Ag2BaSiSe4
Band gap: 1.83 eV

Ba2B5O9Cl
Band gap: 6.56 eV

barium fluoride
Band gap: 10.59 eV

BaIn2O4
Band gap: 2.8 eV

BaNi2P2
Band gap: 0 eV

barium tetratitanate
Band gap: 3.7 eV